Laboratory data

CeAg2Ge2 (I4/mmm, powder, 1.5 K) by measurement -> unit cell c = 10.929 Å
BaMo2P3O12 (R-3c) by measurement -> unit cell a = 8.399 Å, c = 23.895 Å, 13.52 Å³ per atom
CsPH2O4 (P21/m) by measurement -> unit cell 14.67 Å³ per atom
PrNi5 (P6/mmm) by measurement -> unit cell a = 4.958 Å, c = 3.98 Å, 14.12 Å³ per atom
C20H14MnO10 (P-1, 293 K) by measurement -> unit cell a = 6.704 Å, b = 6.98 Å, c = 10.424 Å
K3Ti2Cl9 (P63/m, 296 K) by measurement -> unit cell a = 7.052 Å, c = 17.491 Å
Cs2SnI6 (Fm-3m) by measurement -> unit cell a = 11.67 Å
Cs2Mn2(CN)6 (Fm-3m) by measurement -> unit cell a = 10.606 Å